| Material | Bandgap (eV) |
|---|---|
| Na0.5Bi2.5Nb2O9 | 3.46 |
| CsNbWO6 | 3.5 |
| YNbO4 | 4.4 |
| Nb2SnO6 | 2.3 |
| Nb3Pt | 0 |
| CsCa2Nb3O10 | 3.65 |